Laboratory data

Researchers measured LiDyO2 (P21/c) and found that its unit cell is 13.18 Å³ per atom.
Researchers measured Gd2MnNiO6 (P21/c, powder, 295 K) and found that its unit cell is a = 5.292 Å, c = 9.222 Å.
When W0.026Pt0.974 (Fm-3m) is measured, the unit cell is a = 3.923 Å.
When H8C5N6O (P21/c, 123 K) is measured, the unit cell is 10.14 Å³ per atom.
Researchers measured BiCu2.4Mn4.6O12 (Im-3, 5 K) and found that its unit cell is a = 7.312 Å.
Researchers measured Pb2SeS (Fm-3m) and found that its unit cell is a = 6.03 Å.
Researchers measured SrMn2As2 (P-3m1, trigonal, corrugated honeycomb Mn layers, 5 K) and found that its unit cell is a = 4.29 Å, c = 7.24 Å.
Researchers measured Nb2SeF14 (P21/c) and found that its unit cell is 16.63 Å³ per atom.
Researchers measured H8C5O4 (P21/c, 170 K) and found that its unit cell is 9.87 Å³ per atom.
Researchers measured Nb4As3 (Cmcm) and found that its unit cell is a = 3.516 Å, b = 14.661 Å, c = 18.83 Å, 17.33 Å³ per atom.
Researchers measured Pr4CdPd (F-43m, powder) and found that its unit cell is a = 14.116 Å.
When Nb0.34Ti0.66 (Im-3m) is measured, the unit cell is a = 3.287 Å.